Band gap
- Bi₆Tl₃: 0 eV
- bismuth sulfochloride: 1.89 eV
- ZnBi₁₂O₂₀: 2.69 eV
- bismuth triiodide: 1.7 eV
- HgBi₂S₄: 1.41 eV
- Bi₁₂O₁₅Cl₆: 2.54 eV
- Pb₇Bi₄Se₁₃: 0.29 eV
- La0.92Bi1.08S3: 0.98 eV
- bismuth(III) telluride: 0.15 eV
- Bi₄MoWO₁₂: 2.59 eV